Laboratory data

compound	heat capacity (experimental) [J/(mol K)]
ZnSe (F-43m, 298 K)	50
Mg3Al2Si3O12 (Ia-3d, 298.15 K)	326
Mn3O4 (I41/amd, 298.15 K)	140
TiPbO3 (P4mm, 298 K)	106
SrGe3 (I4/mmm, polycrystal, 295 K)	103
CrFeCoNi (Fm-3m, 300 K)	102
Sb2S3 (Pnma, 298.15 K)	120
YbMg2Bi2 (P-3m1, 300 K)	121
LuPO4 (I41/amd, 298.15 K)	100
NiSO4 (Cmcm, 298.15 K)	98
Ge (Fd-3m, 298.15 K)	23
GaSe (P-6m2, 300 K)	48
Cu2S (P21/c, 298.15 K)	77
CaPd2As2 (I4/mmm, 300 K)	123
BeO (P63mc, 300 K)	26
B (R-3m, 298.15 K)	11
BaPd2As2 (P4/mmm, 300 K)	124
ZnFe2O4 (Fd-3m, powder, 298.15 K)	138
CaCl2 (Pnnm, 298.15 K)	73
SrS (Fm-3m, 298.15 K)	49
Pu2Pt3Si5 (Ibam, orthorhombic U2Co3Si5-type, 300 K)	210
PbSO4 (Pnma, 298.15 K)	103
CaTiO3 (Pnma, 298.15 K)	98
CrB (Cmcm, polycrystal, 298.16 K)	36